For LuRuB2, the band gap is zero. For Ge13Lu3Ru4, the band gap is zero. BiRu has a band gap of 0 eV. It is a metal. Al2Ru has a 0.3 eV band gap. YB2Ru3 is a metal (E_g = 0 eV). AlRu has a band gap of 0 eV. It is a metal.